Another example is NaH3(SeO3)2, with a forbidden gap of 4.95 eV. TmMo6Se8 is a metal (Eg = 0 eV). AgGaSe2 and CsCdTbSe3 have forbidden gaps of 1.8 and 2.67 eV, respectively. CdSe0.4Te0.6 is known to have a forbidden gap of 1.4 eV. PbSeO4's forbidden gap is 4.3 eV.